cesium cadmium trichloride (CsCdCl3)
Gap: 4.75 eV

cesium copper tribromide
Gap: 1.8 eV

Cs2SnCl5.77Br0.23
Gap: 4.63 eV

CsBiC4
Gap: 0 eV